| Compound | E_g (eV) |
|---|---|
| neodymium tin oxide | 3.5 |
| europium sesquioxide (Eu₂O₃) | 4.3 |
| silver sulfate (Ag₂SO₄) | 3.86 |
| LaORuP | 0 |
| BiMnVO₅ | 1.8 |
| samarium niobate (SmNbO₄) | 4.95 |